Experimental results

Os (P63/mmc, 300 K): Mode Grüneisen parameter, -dln(frequency)/dln(volume), of the Raman-active E2g phonon under hydrostatic compression at 300 K, from the measured initial pressure slope and a bulk modulus of 400 GPa; positive means the mode stiffens as the volume shrinks | measured | value 1.77 1
Ba(FeAs)2 (I4/mmm, powder, 300 K): Pressure derivative of the bulk modulus, dB/dP at zero pressure, of tetragonal BaFe2As2 at 300 K, from compression over 0-20 GPa (fitted together with B0 = 65.7 GPa); positive means stiffening | measured | value 3.9 1
Al2CdS4 (I-4, powder, 300 K): Axial ratio c/a of defect-chalcopyrite CdAl2S4 under 9.9 GPa of hydrostatic pressure (not biaxial strain), up from 1.82 at 1 atm | measured | value 1.84 1
Zn0.955Be0.045Te (F-43m, zincblende): B0' at 0 GPa, Birch-Murnaghan fit | measured | value 3.94 1
Ta (Im-3m, 300 K): Pressure derivative of the bulk modulus, K0' = dK/dP at zero pressure (positive means stiffening under compression), of bcc Ta, from a Vinet fit to its volume over 0-105 GPa at 300 K with pressures on Holzapfel's revised 2003 ruby scale (V0 = 18.033 A^3/atom, K0 = 194 GPa) | measured | value 3.55 1
LaScO3 (Pnma, powder, 295 K): Orthorhombic strain s = 2(b - a)/(a + b), Pbnm axes, with 80% of the La replaced by Y (up from 0.019 in LaScO3) | measured | value 0.044 1
Na (Im-3m, 298 K): Thermodynamic Grüneisen parameter (dimensionless, not the expansion coefficient) of bcc sodium at 298 K and zero pressure, the reference point of a series in which it falls with hydrostatic pressure up to 30 kbar | measured | value 1.21 1
CeRhIn5 (P4/mmm, powder, tetragonal HoCoGa5 type, 295 K): B0' from Murnaghan fit | measured | value 5.6 1
GaSb (F-43m, polycrystal, 323 K): Bridgman parameter g = -(d ln kappa / d ln V) of the lattice thermal conductivity of annealed polycrystalline GaSb at 323 K, under hydrostatic pressure of 0.15-0.35 GPa; positive means the conductivity rises on compression | measured | value 12 1
GaSb (F-43m): Factor by which the resistivity of Te-doped n-type GaSb rises from zero pressure to its saturation at pressures up to 50 kbar, where the X valleys have become the lowest conduction-band edge | measured | value 14 1
Fe3Sn2 (R-3m, 295 K): Fractional coordinate z of Sn1, the tin at (0,0,z) that centres the kagome hexagons, in Fe3Sn2 under a hydrostatic pressure of 26 GPa at room temperature (hexagonal axes; down from 0.1034 at 1 GPa, so it moves away from the Fe plane, now at z = 0.1149) | measured | value 0.0884 1
CaO (Fm-3m, powder): Strain-polarizability parameter of rock-salt CaO, -dln(alpha)/dln(density), with alpha the Lorentz-Lorenz electronic polarizability from the refractive index measured at 600 nm under pressure up to 62 GPa (volume compression, not biaxial strain); positive means the polarizability falls on compression, and below 1 means the index still rises | measured | value 0.87 1
Ce(SiRu)2 (I4/mmm, 300 K): Poisson ratio -(strain along c)/(strain along [100]) for uniaxial stress along [100] at 300 K, from measured elastic constants; positive means c lengthens when [100] is compressed and shortens when it is stretched | measured | value 0.608 1
SiC (F-43m): High-frequency (electronic) dielectric constant of SiC in the wurtzite (2H) structure, field parallel to c (the value itself, not a difference from zinc blende) | measured | value 6.84 1
Zr (Im-3m, polycrystal, 295 K): Pressure derivative K0' = dK/dP of the bulk modulus of bcc (beta) Zr at zero pressure (positive: stiffens on compression), from a Vinet fit to volumes measured at 35-80 GPa and room temperature, with V0 fixed at 22.6 A^3/atom and K0 = 95.4 GPa | measured | value 3.15 1
Na (Im-3m, 298 K): Thermodynamic Grüneisen parameter (dimensionless, not the expansion coefficient) of bcc sodium at 298 K under a hydrostatic pressure of 15 kbar, down from 1.21 at zero pressure | measured | value 0.98 1
Sr2CrReO6 (Fm-3m, film): Tetragonal ratio c/a (out-of-plane over in-plane, 1 for cubic) at nearly zero (001) biaxial strain, in-plane a = 7.806 A; reference film of a strain series | measured | value 1.007 1
Eu(SiIr)2 (I4/mmm, (001) face): Mean Eu valence at low temperature in the first buried Eu layer (fourth atomic layer) under the Si-terminated (001) cleavage face of a bulk EuIr2Si2 crystal, against about 2.8 in the interior (2 is magnetic 4f7, 3 is non-magnetic 4f6; uncertainty 0.05) | measured | value 2.1 1
La2C3 (I-43d, powder, cubic Pu2C3-type, 300 K): B' at zero pressure, Birch fit | measured | value 5.5 1
MgO (Fm-3m): Photoelastic coefficient p11: change of the inverse optical (electronic) permittivity along a cube axis per unit normal strain along that same axis, other strains zero, tension positive. Negative means tension raises the permittivity along the strain | measured | value -0.259 1
Sr2RuO4 (I4/mmm, polycrystal, 20 K): Local distortion at a dilute Cd atom (under 1 ppm) on the Ru site of Sr2RuO4: asymmetry parameter eta of the electric-field gradient at 111Cd at 20 K (0 means axial symmetry; the non-zero value is ascribed to a dynamic, short-range lattice distortion) | measured | value 0.3 1
LaCrSb3 (Pbcm, powder, orthorhombic Pbcm, 300 K): B' from Birch-Murnaghan fit of volume up to 55 GPa | measured | value 3.85 1
Ag (Fm-3m): Volume size factor of Al in fcc Ag, (1/V)dV/dx in the dilute limit with x the Al atomic fraction; negative means the lattice contracts as Al is added | measured | value -0.0918 1
Zn0.79Be0.21Te (F-43m, zincblende): B0' at 0 GPa, Birch-Murnaghan fit | measured | value 4.03 1
Mg (P63/mmc, 295 K): Room-temperature electrical resistance of Mg at a nominal 30,000 kg/cm2 (2.94 GPa on Bridgman's 1952 scale) divided by that at one atmosphere, R/R0 (a ratio of resistances; below 1 is a fall) | measured | value 0.886 1
Sr2CaCu2(BiO4)2 (I4/mmm, powder, 295 K): Pressure derivative of the bulk modulus, B0' = dB/dP at zero pressure (positive means the cell stiffens as it is compressed), from a third-order Birch-Murnaghan fit to room-temperature cell volumes up to 34 GPa, with B0 = 119.1 GPa | measured | value 9.8 1
CaF2 (Fm-3m, powder): Zero-pressure volume of cotunnite-type (Pnma) CaF2 divided by that of the fluorite phase, ±0.01, extrapolated from high-pressure volumes at 300 K with K' fixed at 4.7 (below 1 means the Pnma phase is denser) | measured | value 0.94 1
CdS (Fm-3m): Pressure derivative B0' = dB/dP of the bulk modulus of rock-salt CdS at zero pressure, from its measured room-temperature compression curve, with B0 = 86.7 GPa (positive: the crystal stiffens as pressure rises) | measured | value 4.36 1
GaAs (F-43m, 298 K): Hydrostatic pressure derivative dc11/dP of the adiabatic elastic constant c11 at 25 °C (positive: stiffens under compression) | measured | value 4.63 1
Ti (P6/mmm, powder): Pressure derivative of the bulk modulus, B0' = dB/dP, of omega-Ti at room temperature (third-order Birch-Murnaghan fit to volumes up to 16 GPa, with B0 = 138 GPa); positive means stiffening under compression; uncertainty 0.5 | measured | value 3.8 1
As (R-3m, 295 K): Atomic position parameter u of arsenic (atoms at ±(u,u,u) in the rhombohedral cell) at a hydrostatic pressure of 26.5 GPa, where the rhombohedral angle reaches 60 degrees; u rises with pressure towards the simple-cubic 0.250 | measured | value 0.241 1
CuI (F-43m, 240 K): Mode Grüneisen parameter of the zone-centre TO phonon at 240 K, -dln(frequency)/dln(V) (positive means the mode stiffens under pressure), from hydrostatic pressure shifts and a temperature-dependent bulk modulus from earlier work | measured | value 2.4 1